When RbLuS2 (R-3m) is measured, the unit cell is c = 22.838 Å.
Researchers measured Ba3In2Cu2Se2O5 (I4/mmm, powder) and found that its unit cell is c = 27.985 Å.
When InH6Cl3O3 (P21/c, 200 K) is measured, the unit cell is 14.26 Å³ per atom.
When Ag3B5O9 (P212121, 293 K) is measured, the unit cell is a = 6.747 Å, b = 9.435 Å, c = 11.035 Å, 10.33 Å³ per atom.
Researchers measured In2Sb2H16C4S7N2 (C2/c, 296 K) and found that its unit cell is 14.63 Å³ per atom.
Researchers measured K4CaU3O12 (Im-3m) and found that its unit cell is a = 8.575 Å, 15.76 Å³ per atom.
When Sr0.98Co0.02TiO3 (Pm-3m, doped, cubic perovskite, 300 K) is measured, the unit cell is a = 3.898 Å.
Researchers measured KLu3F10 (P63mc, 293 K) and found that its unit cell is a = 8.042 Å, c = 13.154 Å, 13.16 Å³ per atom.
When CaIn2S4 (Fd-3m) is measured, the unit cell is a = 10.774 Å, 22.33 Å³ per atom.
Researchers measured ErH10C6NO8 (P2/c, 293 K) and found that its unit cell is 10.38 Å³ per atom.
Researchers measured CsCuCl3 (P6122) and found that its unit cell is a = 7.2 Å, c = 18 Å, 26.94 Å³ per atom.
When C7H3KN2O6 (C2/c, 298 K) is measured, the unit cell is 12.21 Å³ per atom.
When Ba2YIrO6 (Fm-3m, powder, cubic ordered double perovskite, 300 K) is measured, the unit cell is a = 8.35 Å.
When LaOFeAs (P4/nmm, powder, tetragonal ZrCuSiAs-type, 300 K) is measured, the unit cell is a = 4.032 Å, c = 8.736 Å.
Researchers measured Yb5Bi3 (Pnma) and found that its unit cell is a = 12.637 Å, b = 9.724 Å, c = 8.412 Å, 32.30 Å³ per atom.
Researchers measured VPbO3 (P4mm, 293 K) and found that its unit cell is a = 3.8 Å, c = 4.67 Å, 13.49 Å³ per atom.
Researchers measured Al0.62Zn0.38 (Fm-3m, 295 K) and found that its unit cell is a = 4.017 Å.
Researchers measured CaPH5O6 (Cc, 200 K) and found that its unit cell is 9.40 Å³ per atom.
Researchers measured ErCuGe (P63mc, polycrystal, 300 K) and found that its unit cell is c = 7.08 Å.
When CsH3C3SN2O3 (P21/c, 298 K) is measured, the unit cell is 13.60 Å³ per atom.
When CrCoP (Pnma) is measured, the unit cell is a = 5.765 Å, b = 3.552 Å, c = 6.682 Å.
Researchers measured EuAuSb (P63/mmc) and found that its unit cell is a = 4.671 Å.
Researchers measured C6H9N4O (P-1, 123 K) and found that its unit cell is 9.44 Å³ per atom.
Researchers measured LaSe (Fm-3m) and found that its unit cell is a = 6.044 Å, 27.60 Å³ per atom.